Table 9. Bandgap of some solids
Material	E_g (eV)
Mn3Ga	0
UGa5Ni	0
Ga0.4In1.6Se3	2.04
CsGaS3	2.78
Ba2GaSe4	1.63
copper thiogallate	2.43